Table 9. Band gap of some solids
Material	Eg (eV)
NpRh2Sn	0
Nb6Sn5	0
Tl2Sn(AsS3)2	1.68
CsInSn2S6	2.47
SnBr2	3.4
Li2SnS3	2.38